BaSe has a 3.7 eV bandgap.

The accepted value for the bandgap of BaO is 4.0 eV.

Ba2ZnS3 has a 3.18 eV bandgap.

BaCu2S2 is known to have a bandgap of around 2.3 eV.

The accepted value for the bandgap of BaZrN2 is about 1.97 eV.

The conduction band of BaGe2 lies 1.0 eV above its valence band.

Ba3(VO4)2 is a wide-gap material with a bandgap of approximately 3.8 eV.

BaHf0.331Zr0.669S3 is a semiconductor. Its bandgap is around 1.88 eV.

For Ba2DySbO6, $E_g$ = 4.52 eV.

The bandgap of Ba3In2Cu2S2O5 is 1.77 eV.